CdP4 is a semiconductor whose band gap is 1.0 eV.

Rb2Cd(SeO3)2 is characterized by a band gap of about 4.75 eV.

CdEr2S4's band gap is around 1.8 eV.

E_g(CdGa2S2Se2) = 2.67 eV.